Gap
- Sm₂Te₃: 0.7 eV
- Sm₂Ti₂O₇: 3.5 eV
- CuSm₃GeS₇: 2.29 eV
- Sm: 0 eV
- SmFeO₃: 2.06 eV
- SmOCl: 4.74 eV
- Sm₂O₃: 5.0 eV
- RbSmGeSe₄: 2.2 eV
- Cs2SnI5.28Br0.72: 1.29 eV
- Cu₂MgSnS₄: 1.6 eV